The band gap in ScNb(PbO₃)₂ amounts to 3.2 eV.

Scandium monoarsenide has no band gap: it is a metal.

For AgScO₂, Eg = 3.8 eV.

For Ba₃Sc₂Cu₂Se₂O₅, the band gap is approximately 3.09 eV.